Measured properties

[experimental] LiNbO3 (R3c): Ferromagnetic moment per V atom at 2 at.% V, the maximum over 1-3 at.% V, in V-ion-implanted LiNbO3 (room-temperature ferromagnet; V mainly on the Nb site, magnetism attributed to oxygen vacancies near V): value = 3.82 muB per V atom